| Crystal | Band gap (eV) |
|---|---|
| Ba2LaBiO6 | 1.6 |
| KLaTiO4 | 4.09 |
| La3GaS5O | 2.3 |
| lanthanum(III) oxide | 6.0 |
| K2La2Ti3O10 | 3.6 |
| LaSi10 | 0 |